The valence and conduction bands of thorium nitride chloride are separated by 3.79 eV.

The valence and conduction bands of cadmium chloride are separated by 6.4 eV.

It takes 2.5 eV to lift an electron across the bandgap of Cs2Tl2Cl6.

Consider rubidium tetrachloroaurate(III) (RbAuCl4), which has a bandgap of around 2.37 eV.

Another example is NaBa4Ge3S10Cl, with a bandgap of about 3.49 eV.

It takes 8.29 eV to lift an electron across the bandgap of rubidium chloride.

The valence and conduction bands of Cs2SnCl4.86Br1.14 are separated by 4.03 eV.

The valence and conduction bands of cesium europium chloride are separated by around 2.91 eV.

Chromium(III) chloride is known to have a bandgap of about 3.0 eV.

For Nb3Se5Cl7, E_g = 1.49 eV.